What is the band gap of PtSbS? It has none, as it is a metal.

The accepted value for the band gap of Cu0.665Ga0.635Ge0.36S2 is about 2.28 eV.

For Cs2Hg6S7, E_g = 1.63 eV.

The band gap of palladium disulfide (PdS2) (0.7 eV) is narrower than that of cysteine (4.68 eV).

Cu2GeS0.6Se2.4 is characterized by a band gap of around 1.07 eV.